The valence and conduction bands of Ba2YGaTe5 are separated by 1.08 eV. Yttrium monoselenide (YSe) is metallic, so its bandgap is 0 eV. B2OsY has a bandgap of 0 eV. It is a metal. Yttrium monosulfide (YS) is a metal ($E_g$ = 0 eV). B4Ru4Y has no bandgap: it is a metal. For Bi0.5Y0.5VO4, $E_g$ = 2.7 eV. YCrB4's bandgap is around 0.2 eV. Take the bandgap of YTaN2O to be 2.1 eV. For Y4S3(Si2O7), $E_g$ = 3.6 eV. How wide is the bandgap in YLF (LiYF4)? It's 10.3 eV.